Going from EuCu2SnSe4 to Cu3NaSn2O6, the band gap rises from 1.55 eV to 2.2 eV.